Nb2Sn2O7
Band gap: 2.3 eV

YbNbO4
Band gap: 4.9 eV

Nb3S4
Band gap: 0 eV

CsLa2Ti2NbO10
Band gap: 3.85 eV